Ba2Bi3 is a metal ($E_g$ = 0 eV). The conduction band of BiTaO4 lies about 2.7 eV above its valence band. BaZr0.9999Bi0.0001O3 exhibits a band gap of 4.9 eV. Dy2O2Bi has no band gap: it is a metal. BaFMgBi's band gap is 0.9 eV. Rh3Bi14 is a metal ($E_g$ = 0 eV). BiO2 exhibits a band gap of 2.0 eV. With a band gap of 2.2 eV, Al2Ag2Bi2S3Cl8 is a semiconductor. Consider Ag0.65Bi0.45I2, which has a band gap of around 1.5 eV. The band gap in BiPO4 (P21/c) amounts to 3.85 eV.